| compound | ordered moment [μB], experimental |
|---|---|
| CeMnSbO (P4/nmm, powder, for Mn, 2 K) | 3.92 |
| NpN (Fm-3m, polycrystal, for Np) | 1.4 |
| DyMgSn (I4/mmm, powder, for Dy, 2 K) | 8.29 |
| LaCr0.78V0.22Sb3 (Pbcm, for Cr, 2 K) | 1.37 |
| Co2B (I4/mcm, for Co) | 0.81 |
| Th(Al2Fe)4 (I4/mmm, powder, for Fe, 1.5 K) | 1 |
| UAu2 (P6/mmm, for U, 2 K) | 1 |
| ScFeGe (P-62m, hexagonal Fe2P-type, for Fe, 4 K) | 0.53 |
| CsNiCl3 (P63/mmc, extrapolated to 0 K, for Ni) | 1.05 |
| Ba2CoCu2(SO)2 (I4/mmm, powder, for Co) | 4.45 |
| Ni2ScSbO6 (R3, powder, trigonal corundum-related Ni3TeO6 type, for Ni, 1.7 K) | 1.87 |
| NpFe2 (Fd-3m, powder, for Fe, 5 K) | 1.05 |
| Fe (Im-3m, film, bcc, for Fe, 300 K) | 2.12 |
| RbVCl3 (P63/mmc, for V) | 2.31 |
| CeCuGe (P63/mmc, powder, for Ce, 1.5 K) | 1.11 |
| PrAlGe (I41md, at 1.6 K, by neutron diffraction, on a powder, for Pr) | 2.29 |
| BaFeO2.5 (P21/c, powder, monoclinic vacancy-ordered perovskite, for Fe, 300 K) | 4.2 |
| Mn3Ge (Pm-3m, powder, for Mn) | 0.87 |
| Cu2MnSiS4 (Pmn21, give or take 0.1, at 2 K, by neutron diffraction, on a powder, for Mn) | 4.1 |
| Ba2YRuO6 (Fm-3m, powder, B-site ordered cubic double perovskite, for Ru) | 2.2 |
| PrAlCo4 (P6/mmm, for Pr, 2 K) | 2.3 |
| FeI2 (P-3m1, for Fe) | 3.7 |
| YbPd2Sn (Fm-3m, at a low temperature, by neutron diffraction, on a polycrystal, for Yb) | 1.4 |
| Cr2Se3 (R-3, for Cr, 6.5 K) | 2.6 |